What is the bandgap of RuBi3? It has none, as it is a metal. It takes 2.02 eV to lift an electron across the bandgap of C18H42Bi2I9N3. Bismuth zirconate (Bi2Zr2O7) is characterized by a bandgap of 2.27 eV. The bandgap of Bi4B2O9 is 3.02 eV.